The bandgap is 2.2 eV for Cs2AgF4 and 2.2 eV for AgF2.